The conduction band of ZrTe5 lies 0.07 eV above its valence band.

What is the band gap of Zr? It has none, as it is a metal.

Bi2Zr2O7 has a band gap of around 2.27 eV.

For BaHf0.54Zr0.46S3, the band gap is 1.94 eV.

ZrGeTe4 is a semiconductor. Its band gap is approximately 0.5 eV.

Fe0.17ZrSe2 (E_g = 0.43 eV) is a narrow-gap material.

ZrI2 is known to have a band gap of 0.1 eV.

Zr0.25Nb0.75 is a metal, with no band gap.

Zr2Co is metallic, so its band gap is 0 eV.

Ge2Zr has a band gap of 0 eV. It is a metal.